Laboratory data

Ga3Ni5 (Cmmm): Solubility limit of Al on the Ga sites of Ni5Ga3 at 700 °C, given as the approximate Ga content left (at.% of all atoms; pure Ni5Ga3 has 37.5). Replacing more Ga by Al enters a two-phase gap on the Ni5Ga3–Ni5Al3 line, which runs from about 25 down to about 12 at.% Ga by measurement -> value 25 at.% Ga